ScV6Sn6 is a metallic conductor, and has no band gap.

The valence and conduction bands of Cs2NaScI6 are separated by 3.1 eV.